Laboratory data

[measured] Ir (Fm-3m, powder): Pressure derivative of the isothermal bulk modulus, dB/dP at zero pressure and room temperature, from a third-order Birch-Murnaghan fit up to 137 GPa in helium (B0 = 339 GPa; positive means stiffening under compression; uncertainty 0.1): value = 5.3 GPa/GPa
[measured] P3N5 (Imm2, powder): Pressure derivative of the bulk modulus, dB/dP, of gamma-P3N5 under quasi-hydrostatic compression (not biaxial strain) from 0 to 32.6 GPa at room temperature, fitted with B0 = 116 GPa; positive means stiffening under compression: value = 6.6 GPa/GPa
[measured] BaFI (P4/nmm, powder, 295 K): Slope of the bulk modulus with hydrostatic pressure (not uniaxial stress), dB/dP, from a Murnaghan fit up to 34 GPa at room temperature with B0 = 36 GPa; positive means stiffening under compression (uncertainty 1): value = 6 GPa/GPa
[measured] NbN (P63/mmc, polycrystal, 99.5% dense): Pressure derivative of the adiabatic bulk modulus, dBs/dP, of polycrystalline hexagonal ε-NbN at zero pressure, from a finite-strain fit of sound speeds to about 12 GPa (positive means stiffening; Bs0 = 373.3 GPa): value = 3.81 GPa/GPa
[measured] SnO2 (P42/mnm): Hydrostatic pressure derivative of the shear modulus (C11-C12)/2 at zero pressure, from data up to 14.6 GPa (negative: softens under compression): value = -0.63 GPa/GPa
[measured] NbN (P63/mmc, polycrystal, 99.5% dense, 295 K): Pressure derivative dG/dP of the isotropic shear modulus of hexagonal epsilon-NbN at zero pressure, fitted to data up to about 12 GPa (positive: stiffens under compression from G = 200.5 GPa): value = 1.67 GPa/GPa
[measured] BN (F-43m, 295 K): Pressure derivative dB/dP at zero pressure of the isothermal bulk modulus of cubic BN at 295 K, from a Vinet fit (B0 = 395 GPa) to volumes measured up to 162 GPa; positive means the crystal stiffens under pressure: value = 3.62 GPa/GPa
[measured] HgSe (F-43m, 295 K): Hydrostatic pressure derivative dBs/dP of the adiabatic bulk modulus of zinc-blende HgSe at room temperature, below the 9.5 kbar transition (positive: stiffens under pressure): value = 2.6 GPa/GPa
[measured] Mg2SiO4 (Pnma): Slope dKs/dP of forsterite's adiabatic bulk modulus (128.8 GPa at zero pressure) with hydrostatic pressure, linear fit to 16 GPa at room temperature; positive means stiffening: value = 4.2 GPa/GPa
[measured] NaF (Fm-3m, 295 K): Hydrostatic pressure derivative of the adiabatic bulk modulus, dKS/dP, of rock-salt NaF at room temperature near zero pressure (positive: stiffens under compression): value = 5.18 GPa/GPa
[measured] Mg2SiO4 (Pnma): Zero-pressure slope with hydrostatic pressure of forsterite's longitudinal elastic constant along the 10.20 A axis (c22 in Pbnm, c11 in Pnma); positive means stiffening: value = 5.42 GPa/GPa
[measured] PbF2 (Fm-3m, 295 K): Pressure derivative dCs/dP of the shear constant Cs = (C11-C12)/2 of cubic PbF2, linear fit from ambient pressure to about 0.3 GPa at ambient temperature (positive: stiffens under compression): value = 0.21 GPa/GPa
[measured] TiB2 (P6/mmm, polycrystal, 295 K): Zero-pressure derivative dB/dP of the adiabatic bulk modulus under hydrostatic pressure up to 0.2 GPa at 295 K (positive: stiffens on compression; uncertainty 0.1): value = 3.91 GPa/GPa
[measured] Co (P63/mmc, 300 K): Pressure derivative dC66/dP of the shear elastic constant C66 of hcp Co, linear fit from 0 to 39 GPa of hydrostatic pressure (positive: stiffens under compression): value = 1.64 GPa/GPa
[measured] CaF2 (Fm-3m, 300 K): Pressure derivative of the isothermal bulk modulus of cubic CaF2, dKT/dP, from compression to 9.3 GPa at 300 K; positive means it stiffens under pressure: value = 4.83 GPa/GPa
[measured] TiB2 (P6/mmm, 295 K): Pressure derivative of the isotropic shear modulus, dG/dP at zero pressure, from sound speeds up to 13.9 GPa (G_0 = 259.8 GPa); positive means stiffening on compression: value = 2.52 GPa/GPa
[measured] FeSi (P213): Pressure derivative of the isotropic shear modulus, dG/dP at zero pressure, from data up to 8 GPa (positive means stiffening under compression; G0 = 116.5 GPa): value = 2.9 GPa/GPa
[measured] TiB2 (P6/mmm, polycrystal, 295 K): Pressure derivative of the isothermal bulk modulus, dK_T/dP at zero pressure, from a third-order Eulerian finite-strain fit to pressure-volume data up to 65.9 GPa (K_T0 = 232.9 GPa); positive means stiffening on compression: value = 3.86 GPa/GPa
[measured] Zr (P63/mmc): Hydrostatic pressure derivative dC66/dP of the adiabatic shear constant C66 of hcp Zr, linear up to 4.7 kbar (positive = stiffens under compression): value = 0.26 GPa/GPa
[measured] CaF2 (Fm-3m, 300 K): Pressure derivative of the isotropic shear modulus of cubic CaF2, dG/dP, from compression to 9.3 GPa at 300 K; positive means it stiffens under pressure: value = 1.08 GPa/GPa
[measured] Co (P63/mmc, 300 K): Pressure derivative dC12/dP of the elastic constant C12 of hcp Co, linear fit from 0 to 39 GPa of hydrostatic pressure (positive: stiffens under compression): value = 3 GPa/GPa
[measured] Zr (P63/mmc): Pressure derivative of the bulk modulus, dB/dP, of hcp (alpha) Zr under hydrostatic compression (2.6 ± 0.8; positive means stiffening), from a Birch-Murnaghan fit that gave a zero-pressure bulk modulus of 86.5 GPa: value = 2.6 GPa/GPa